Task: give the experimental result for CeNi8CuGe4 (I4/mcm, tetragonal, CeNi9Ge4 type with Ni/Cu disorder).
Answer: magnetic order antiferromagnetic

Q: What magnetic order has been measured for Ba2MnWO6 (Fm-3m, powder, cubic double perovskite, 2 K)?
A: antiferromagnetic.

Q: What magnetic order has been measured for FeGe (P213, twisted into a long helix of about 700 Å, at 5 K, by small-angle neutron scattering, on a polycrystal)?
A: ferromagnetic.

Q: What magnetic order has been measured for NdPt2Si2 (P4/nmm, on a single crystal, at low temperature)?
A: antiferromagnetic.

Q: What magnetic order has been measured for Na2RuO3 (C2/m, layered honeycomb, monoclinic C2/m)?
A: antiferromagnetic.

Task: give the experimental result for CaFeO3 (P21/c, in a screw, with neighbouring spins almost parallel, by neutron diffraction, at low temperature).
Answer: magnetic order antiferromagnetic

Q: What magnetic order has been measured for LaFe10.30Co0.83Si1.87 (Fm-3c, cubic NaZn13-type)?
A: ferromagnetic.

Task: give the experimental result for Ca3MnZnO6 (R-3c, with k = 0, at 5 K, by neutron diffraction, on a powder).
Answer: magnetic order antiferromagnetic